compound	Néel temperature (measured) [K]
Sr2Mn2O5 (Pbam, by neutron diffraction, on a powder)	375
HoFeO3 (Pnma, roughly, of the Fe moments, from the magnetisation, on a single crystal, for Fe)	647
YbBiPt (F-43m)	0.4
ErB2C2 (P4/mbm)	15.9
SrFeAsF (P4/nmm, in the orthorhombic phase below 180 K, by neutron diffraction, on a powder)	133
Sm (R-3m, where the hexagonal sites order)	106
NiO (Fm-3m)	523
CrI2 (Cmc21, by neutron diffraction, on a powder)	17